Zinc iodate (Zn(IO3)2) is characterized by a bandgap of about 3.9 eV.

Zinc(II) selenide is a semiconductor with a bandgap of 2.7 eV.

$E_g$(CaMgZnN2) = 2.45 eV.

How wide is the bandgap in Ag2ZnGeS4? It's 2.5 eV.